Table 7. Bandgap of some solids
Material	$E_g$ (eV)
LaCrSb3	0
MnCr2O4	2.5